Laboratory data

Ag2NiAlF7 (Imma, powder) | measured | unit cell a = 7.21 Å, b = 10.139 Å, c = 7.564 Å
U2Ru2Sn (P4/mbm) | measured | unit cell a = 7.482 Å